Measured properties

composition & method & resistivity [μΩ cm] \\
\hline
SrCr2As2 (I4/mmm, along c, 300 K) & experiment & 430 \\
LaFeAsO (P4/nmm, along c, 285 K) & experiment & 174000 \\
Ba(FeAs)2 (I4/mmm, in the basal plane, 295 K) & experiment & 500 \\
Tl(NiSe)2 (I4/mmm, along c, 300 K) & experiment & 108.1 \\
LaSi2 (Imma, film, 295 K) & experiment & 57 \\
URhIn5 (P4/mmm, in the basal plane, 295 K) & experiment & 180 \\
UAsS (P4/nmm, 295 K) & experiment & 314 \\
Mn4N (Pm-3m, film, 295 K) & experiment & 125 \\
Er(FeGe)2 (I4/mmm, in the basal plane, 295 K) & experiment & 280 \\
LaFePO (P4/nmm, in the basal plane, 300 K) & experiment & 250 \\